What is the gap of Tl₂SnHgSe₄? It is around 1.26 eV. The conduction band of SrZnSnSe₄ lies about 2.14 eV above its valence band. Going from Si0.046Ge0.945Sn0.009 to Sn(IO₃)₄, the gap rises from 0.7 eV to 3.96 eV. Sn₂P₂Se₆ exhibits a gap of about 1.73 eV. How wide is the gap in La₂SnSe₅? It's around 1.65 eV.